Table 1. Gap of some solids
Material	$E_g$ (eV)
cobalt phosphosulfide (CoPS)	0.4
yttrium monophosphide (YP)	1.0
GaAs0.4P0.6	2.1
BiPO4 (P21/c)	3.85
LiCdP	1.3
Eu3In2P4	0.5